Measured properties

TaTe2 (P-3m1, film, 1 layer) was studied experimentally, and its unit cell equals a = 3.7 Å.